composition & method & unit cell \\
\hline
BaPt2S3 (P41212) & experiment & a = 6.76 Å, c = 12.35 Å, 23.5 Å³ per atom \\
Zr2Co (I4/mcm) & experiment & a = 6.36 Å, c = 5.52 Å, 18.6 Å³ per atom \\
CuAlTe2 (I-42d) & experiment & a = 5.96 Å, c = 11.78 Å \\
C9H14NCdBr2I (Ama2, powder, orthorhombic, 1D hybrid, 300 K) & experiment & a = 13.14 Å, b = 14.89 Å \\
Dy3Mg0.5SiS7 (P63) & experiment & a = 9.84 Å, c = 5.63 Å \\
BaZnGa (I4/mmm, tetragonal tI36, 293 K) & experiment & a = 6.37 Å, c = 25.59 Å \\
Er2FeC4 (Ibam, polycrystal) & experiment & c = 5.01 Å \\
C16H12Cl2HgN4O2 (P-1, 85 K) & experiment & 11.3 Å³ per atom \\
B2Mo (P6/mmm) & experiment & a = 3.04 Å, c = 3.06 Å, 8.1 Å³ per atom \\
LiFeP2O7 (P21) & experiment & 11.6 Å³ per atom \\
KNa2AuO2 (Pnnm) & experiment & a = 5.47 Å, b = 10.26 Å, c = 4 Å, 18.7 Å³ per atom \\
KNa3Al4Si4O16 (P63) & experiment & a = 10.05 Å, c = 8.38 Å, 13.1 Å³ per atom \\
CsZnRhF6 (Fd-3m) & experiment & a = 10.41 Å \\
Hf11Ga10 (I4/mmm, polycrystal) & experiment & a = 10.29 Å, c = 14.71 Å \\
ErMg2 (P63/mmc) & experiment & a = 6 Å, c = 9.7 Å, 25.2 Å³ per atom \\
Zr0.241Hf0.759SiO4 (I41/amd) & experiment & a = 6.58 Å, c = 5.97 Å \\